Table 4. Band gap of some solids
Material	E_g (eV)
Cu3YSe3	0.88
KY(WO4)2	4.3
Ba2YInTe5	1.36
YCuOSe	2.58
YVO4	3.7
YCuTe2	0.6
Re2Y	0
YPd2Pb	0
Y4O4Se2.83	1.28
CsYSiS4	3.8